The accepted value for the band gap of Sr3Ti2O5F4 is 3.51 eV.

Take the band gap of Er2Ti2S2O5 to be 1.94 eV.

CsLa2Ti2NbO10 is known to have a band gap of approximately 3.85 eV.

With a band gap of 3.82 eV, SrLa4Ti4O15 is a wide-gap material.

Cu3TiO4 is a semiconductor whose band gap is 2.15 eV.

For RuTi, the band gap is zero.